Table 3. Band gap of some solids
Material	E_g (eV)
cuprous azide	4.17
C18H42Bi2I9N3	2.02
C4H8N2O3	4.95
Ca6Sb0.94Bi1.06N2	1.1
Ca2ZnN2	1.6
copper(I) nitride	1.75